thorium(IV) nitride
Bandgap: 1.7 eV

Ga0.999Eu0.001N
Bandgap: 3.39 eV

lanthanum tungsten nitride
Bandgap: 1.2 eV

zinc germanium dinitride
Bandgap: 3.3 eV

calcium niobium oxynitride (CaNbO2N)
Bandgap: 2.0 eV

LaZrO2N
Bandgap: 2.8 eV

SrMg3SiN4
Bandgap: 3.9 eV

NdHfO2N
Bandgap: 3.4 eV

Zn0.24Ga0.76N0.76O0.24
Bandgap: 2.78 eV

CaMg2AlN3
Bandgap: 3.54 eV